Take the energy gap of KAgTeS₃ to be 2.4 eV. For Tl₂GeTe₅, $E_g$ = 0.17 eV. It takes around 1.2 eV to lift an electron across the energy gap of CuTe₂Br. Cd0.277Hg0.723Te has an energy gap of around 0.2 eV. AgTe₃ has no energy gap: it is a metal. For UTeO, the energy gap is zero.